bismuth tellurochloride (BiTeCl)
Bandgap: 0.7 eV

Bi2Mo2O9
Bandgap: 3.1 eV

CoBi
Bandgap: 0 eV

K0.5Bi0.5TiO3
Bandgap: 3.01 eV

Cs3Bi2I6Br3
Bandgap: 2.05 eV

CaBi2
Bandgap: 0 eV